Table 5. Band gap of some solids
Material	Eg (eV)
Hg2GeSe4	1.17
Pr2Rh3Ge5	0
Nd4(GeS4)3	2.62
CuY3GeS7	2.12
PbGa2GeS6	2.37
BGGSe	2.22